ferrous sulfide (FeS)
Band gap: 0.1 eV

LuFeO3
Band gap: 2.06 eV

Fe5Si3
Band gap: 0 eV

potassium dithioferrate (KFeS2)
Band gap: 0.35 eV

ferrous niobate (FeNb2O6)
Band gap: 2.08 eV

iron(III) oxide (Fe2O3)
Band gap: 2.2 eV

K2Fe4O7
Band gap: 1.44 eV

diiron phosphide (Fe2P)
Band gap: 0 eV

Bi6Fe2Ti3O18
Band gap: 2.5 eV

elemental iron
Band gap: 0 eV